Forbidden gap
- sodium indate: 3.9 eV
- silicon(IV) oxide: 9.0 eV
- KPb2C2O6F: 3.9 eV
- beryllia: 10.6 eV
- RbSc(SeO3)2: 4.9 eV
- MgTi2(PO5)2: 3.37 eV
- Tl2Mn2O7: 1.6 eV
- CuNbO3 (monoclinic): 2.0 eV
- Sr2ZnCu2(SeO)2: 2.16 eV
- copper scandium oxide: 3.5 eV